The gap in KBa2SnS4Cl amounts to 2.3 eV. Gd2Cl3 is a semiconductor whose gap is around 0.85 eV. Cs3Sb1.48Bi0.52Cl9 is a semiconductor whose gap is 2.83 eV. CsPbBr1.2Cl1.8 is known to have a gap of 2.65 eV. With a gap of 3.2 eV, Hg3Se2Cl2 is a wide-gap material. The gap of Y2C2Cl2 is 0 eV, as it is metallic. How wide is the gap in BiSCl? It's about 1.89 eV. Another example is Bi2ClIO2, with a gap of approximately 1.86 eV. The gap in Cs2SnI2Cl2 amounts to around 2.62 eV. For Sb4Cl2O5, the gap is around 3.4 eV.